Band gap
- SrGeO₃ (Pm-3m): 2.7 eV
- Cu0.665Ga0.635Ge0.36S2: 2.28 eV
- BaAlGe: 0 eV
- Mn₅Ge₃: 0 eV